Laboratory data

Experiment gives CoAg3(CN)6 (P-31m, powder, 16 K) a unit cell of a = 6.757 Å, c = 7.373 Å.
Experiments find that C10H5BrCl2N2 (P21, 110 K) has a unit cell of 13.20 Å³ per atom.
Experiment gives KICl4 (P21/c) a unit cell of 32.35 Å³ per atom.
Experiment gives Na2Mn3H4S3O16 (Cmc21, 129 K) a unit cell of a = 18.072 Å, b = 7.846 Å, c = 9.905 Å, 12.54 Å³ per atom.
Experiments find that TeCl4 (C2/c, 173 K) has a unit cell of 29.59 Å³ per atom.
Experiments find that CsHS0.76Se0.24O4 (P21/c, 293 K) has a unit cell of b = 8.215 Å.
Experiment gives WSBr4 (P21/c) a unit cell of a = 9.642 Å, b = 6.024 Å, c = 12.776 Å.
Experiments find that LiV2O5 (Cmcm) has a unit cell of a = 3.602 Å, b = 9.905 Å, c = 11.242 Å, 12.53 Å³ per atom.
Experiments find that La1.2Ba0.8NiO4 (I4/mmm) has a unit cell of a = 3.858 Å, c = 12.858 Å.
Experiments find that Cr1.68Mn0.32GaC (P63/mmc, 295 K) has a unit cell of a = 2.898 Å, c = 12.642 Å.
Experiment gives CaGeO3 (Pnma, orthorhombic GdFeO3-type perovskite, Pbnm setting, 300 K) a unit cell of a = 5.261 Å, b = 5.27 Å, c = 7.447 Å.
Experiment gives KMnAgSe2 (I4/mmm) a unit cell of a = 4.249 Å.